How wide is the forbidden gap in Tl₂InGaTe₄? It's around 0.88 eV.

The accepted value for the forbidden gap of Sb2Se1.5Te1.5 is about 0.09 eV.

BiTeI's forbidden gap is 0.38 eV.

Rh₃Te₄ has a forbidden gap of 0 eV. It is a metal.

RhTeCl ($E_g$ = 0.7 eV) is a semiconductor.

Bi0.6Sb1.4Te3 is a narrow-gap material with a forbidden gap of 0.18 eV.